| Material | E_g (eV) |
|---|---|
| TaCuS3 | 1.24 |
| ZrS3 | 2.1 |